Zinc(II) fluoride (ZnF₂) possesses a forbidden gap of 7.0 eV. Calcium difluoride has a forbidden gap of 12.0 eV. For LaSeF (P4/nmm), Eg = 2.2 eV. What is the forbidden gap of BaZnBO₃F? It is 5.56 eV.